With a forbidden gap of about 4.63 eV, Cs2SnCl5.77Br0.23 is a wide-gap material. Cs2SnCl2.35Br3.65 exhibits a forbidden gap of 3.4 eV. For CsVO₃, Eg = 3.1 eV. The forbidden gap in CsTl0.9Cl3 amounts to around 2.5 eV. Cs₃Bi₂I₆Cl₃ possesses a forbidden gap of 2.07 eV. CsCa₂Nb₃O₁₀'s forbidden gap is 3.65 eV. Eg(CsAgTeS₃) = 2.4 eV. CsSn0.66Ge0.34Br3 is a semiconductor with a forbidden gap of approximately 1.9 eV. Another example is CsMgCl₃, with a forbidden gap of approximately 8.5 eV. Cs2SnCl5.6Br0.4 has a 3.87 eV forbidden gap.